The band gap of La₃InO is 0 eV, as it is metallic.

Zn₅In₂S₈ is a semiconductor. Its band gap is 2.84 eV.

SrIr₄In₂Ge₄ possesses a band gap of 0.25 eV.

Diindium trioxide (In₂O₃) exhibits a band gap of 2.8 eV.

Ca₂InN has a band gap of 0 eV. It is a metal.

NaInS0.5Se1.5 (Eg = 2.48 eV) is a semiconductor.

NaInSnS₄ possesses a band gap of 2.4 eV.

In₂O₃(ZnO)₃'s band gap is about 2.6 eV.

YIn₃ is a metallic conductor, and has no band gap.

Indium(II) selenide has a band gap of 1.25 eV.